The band gap of Bi₂O₃ (α) is 2.85 eV. The band gap of dysprosium orthoniobate is 4.93 eV. The band gap is 2.6 eV in NaAu(IO₃)₄, against 0.25 eV in praseodymium ruthenate (Pr₂Ru₂O₇).